Li2ZnSiS4 is characterized by a band gap of approximately 3.9 eV.

Ca3SiO's band gap is approximately 0.87 eV.

Tl2SiSe3 is a semiconductor with a band gap of 2.1 eV.

The band gap of PdSi is 0 eV, as it is metallic.

ZrRuSi is a metallic conductor, and has no band gap.

The band gap in SrSi2O2N2 amounts to 5.88 eV.